The valence and conduction bands of Bi₄MoWO₁₂ are separated by about 2.59 eV.

BiCuSeO possesses a band gap of 0.8 eV.

Ca₃Pd₄Bi₈ has a band gap of 0 eV. It is a metal.

How wide is the band gap in Ba2As1.25Bi0.75Se5? It's 1.37 eV.